Laboratory data

compound & method & unit cell \\
\hline
Pr4Mn2As5 (P-3m1, 295 K) & experiment & a = 4.25 Å, c = 17.43 Å \\
Mn0.6Ni0.4ZrF6 (Fm-3m, 300 K) & experiment & a = 8.09 Å \\
LiCl (Fm-3m) & experiment & a = 5.14 Å, 17.0 Å³ per atom \\
HgI2 (Cmc21) & experiment & a = 4.73 Å, b = 7.41 Å, c = 13.94 Å \\